LaZrO2N has a band gap of approximately 2.8 eV. Another example is Mg2YVO6, with a band gap of approximately 2.9 eV.